Table 7. Band gap of some solids
Material	E_g (eV)
lead bismuth oxybromide (PbBiO2Br)	2.47
ZnBi2O6	1.8
BiMn2O5	1.2
CoBi	0
BiCuTeO	0.4
Sr2F2Bi0.667S2	1.85